The valence and conduction bands of BaHf0.331Zr0.669S3 are separated by around 1.88 eV. With a forbidden gap of approximately 5.33 eV, Zn2BHO4 is an insulator. GdBrH2's forbidden gap is 2.66 eV. It takes approximately 5.15 eV to lift an electron across the forbidden gap of indium(III) hydroxide (In(OH)3).